CaPtIn2 is a metal, with no bandgap. It takes around 0.38 eV to lift an electron across the bandgap of BiTeI.